Reported measurements

formula, source, shear modulus [GPa]
"Ti (P63/mmc, polycrystal, 293 K)", experimental, 43.99
TaC0.994 (Fm-3m), experimental, 216
"MgB2 (P6/mmm, ceramic)", experimental, 115.3
"Ti0.126Mo0.865C0.009 (Im-3m, 295 K)", experimental, 109.5
"ReB2 (P63/mmc, polycrystal, 300 K)", experimental, 276
"WC (P-6m2, polycrystal)", experimental, 304
SnO2 (P42/mnm), experimental, 101
ZrMoFe (P63/mmc), experimental, 56.3
"CaCO3 (R-3c, 295 K)", experimental, 32
Nb4AlC3 (P63/mmc), experimental, 127
Er (P63/mmc), experimental, 28.2
"CaSO6H4 (C2/c, 295 K)", experimental, 15.4